Experimental results

formula	unit cell (experimental)
MgTe6O13 (R-3, 295 K)	a = 10.168 Å, c = 18.97 Å, 14.15 Å³ per atom
SrFe2Se2O (Pmmn, powder, 10 K)	b = 9.648 Å
NaCuPH8C2SO8 (P21/c, 296 K)	9.64 Å³ per atom
BaMoO3 (Pm-3m)	a = 4.04 Å
Nb2O5 (C2/c)	b = 4.88 Å
Na3Al(SO4)3 (R-3, powder)	a = 13.352 Å, c = 8.908 Å
Ca4IrO6 (R-3c, rhombohedral K4CdCl6-type, hexagonal setting)	a = 9.303 Å, c = 11.086 Å
La6Mg23C (Fm-3m, 298 K)	a = 14.617 Å, 26.03 Å³ per atom
DySO4F (Pnma, powder)	a = 8.338 Å, b = 6.958 Å, c = 6.397 Å
MnCuO2 (P-1, powder, 4 K)	b = 3.132 Å
CuH3C6N4 (Pbca, 100 K)	a = 8.145 Å, b = 14.585 Å, c = 12.98 Å, 13.77 Å³ per atom
YbFe2Ge2 (I4/mmm, powder)	a = 3.936 Å, c = 10.455 Å
Ti8Bi9 (P4/nmm, tetragonal Ti8Bi9 type)	a = 10.277 Å, c = 7.375 Å
C5H9O2 (P-1, 210 K)	9.25 Å³ per atom
LaAgIn (Imm2)	a = 4.9 Å, b = 7.679 Å, c = 8.375 Å
Mg3Fe2Si3O12 (Ia-3d)	a = 11.69 Å, 9.98 Å³ per atom
Sr3Pr2B4O12 (Pna21)	a = 7.37 Å, b = 8.81 Å, c = 16.45 Å, 12.72 Å³ per atom
Sr3GeN3 (R-3)	a = 9.665 Å
Cs2SnBr6 (Fm-3m, nanostructure)	a = 10.84 Å
PbWO4 (I41/a, powder)	a = 5.468 Å, c = 12.064 Å
TaSe2 (Fmm2)	a = 3.421 Å, b = 24.341 Å, c = 5.97 Å, 41.43 Å³ per atom
C6H6O2N3Cl3 (P21/c, 298 K)	12.80 Å³ per atom
Cr3SnN (Pm-3m)	a = 3.974 Å
K2CoH12S2O14 (P21/c)	10.63 Å³ per atom